Reported measurements

composition & method & unit cell \\
\hline
Na2MgPb (P63/mmc, 293 K) & experiment & a = 5.11 Å, c = 10.17 Å, 28.8 Å³ per atom \\
K8Tl10Zn (P4/nnc, 296 K) & experiment & a = 10.32 Å, c = 13.86 Å, 38.8 Å³ per atom \\
PrCuGe (P6/mmm) & experiment & a = 4.29 Å, c = 3.94 Å \\
LuIO (P4/nmm, 293 K) & experiment & a = 3.86 Å, c = 9.19 Å, 22.8 Å³ per atom \\
YRh2Si2 (I4/mmm, powder) & experiment & a = 4.02 Å, c = 9.9 Å \\
Rb3Mn2Cl7 (I4/mmm) & experiment & a = 5.05 Å, c = 26.14 Å \\
GdCo2 (Fd-3m) & experiment & a = 7.24 Å \\
ErAu2 (I4/mmm) & experiment & a = 3.66 Å, c = 8.92 Å, 19.9 Å³ per atom \\